Experimental results

composition	unit cell (experimental)
CuH4C2S2N2O2 (Pnma, 295 K)	a = 13.962 Å, b = 6.009 Å, c = 8.877 Å, 14.32 Å³ per atom
YbRh0.44Co1.56Si2 (I4/mmm)	a = 3.893 Å, c = 9.729 Å
TbMg3 (Fm-3m)	a = 7.296 Å, 24.27 Å³ per atom
Cs6Ho21S34Cl (C2/m, 293 K)	27.30 Å³ per atom
NaCaAlH2OF6 (P21/c)	10.29 Å³ per atom
Ru0.68Au0.32 (P63/mmc, nanostructure, 303 K)	a = 2.763 Å, c = 4.39 Å
CH2O3N4 (P21/c, 99 K)	10.63 Å³ per atom
K2IrBr6 (Fm-3m, 200 K)	a = 10.264 Å
(C8H17NH3)2PbI4 (Pbca, orthorhombic layered perovskite, Pcab setting)	a = 8.691 Å, b = 8.953 Å, c = 37.536 Å
YbHBr (P4/nmm, powder)	a = 3.911 Å
Ba3Cd2Sb4 (C2/m, 120 K)	34.31 Å³ per atom
Mg0.4Cd0.6CO3 (R-3c)	a = 4.809 Å, c = 15.836 Å
YFeO3 (P63cm, powder, 298 K)	a = 6.073 Å, c = 11.745 Å
FeAsS (P-1)	14.54 Å³ per atom
NbTaMoWRe (Im-3m)	a = 3.19 Å
SrMn1.8Cr0.2BiO6 (P4mm, 295 K)	a = 3.907 Å
C6H7ON3S (P21/c, 293 K)	10.95 Å³ per atom
SrHBr (P4/nmm, powder)	a = 4.226 Å
LaPb3 (Pm-3m)	a = 4.905 Å
In2VO5 (Pnma, orthorhombic, 100 K)	a = 7.246 Å, b = 3.467 Å, c = 14.859 Å
Hf0.85Y0.15O1.925 (Fm-3m)	a = 5.115 Å
NaGdS2 (R-3m, 293 K)	a = 4.013 Å, c = 19.919 Å, 23.16 Å³ per atom
Ce2RhIn8 (P4/mmm, powder)	a = 4.667 Å, c = 12.24 Å
TiGeIr (Pnma, polycrystal, 295 K)	a = 6.267 Å, b = 3.944 Å, c = 7.362 Å
YNb6Sn6 (P6/mmm, 293 K)	a = 5.75 Å, c = 9.5 Å, 20.92 Å³ per atom
CoP4O11 (P21/c)	12.88 Å³ per atom
V2Ni3O8 (Cmce, 299 K)	a = 5.932 Å, b = 11.385 Å, c = 8.239 Å, 10.70 Å³ per atom
LiAlSi4O10 (P2/c)	13.25 Å³ per atom
TiBrN (Pmmn)	a = 3.349 Å, b = 3.927 Å, c = 8.332 Å, 18.26 Å³ per atom
Ti2AlO5 (Cmcm)	a = 3.694 Å, b = 9.689 Å, c = 9.848 Å
NbN (Fm-3m)	a = 4.375 Å, 10.47 Å³ per atom
Al0.8NiCu0.2 (Pm-3m)	a = 2.881 Å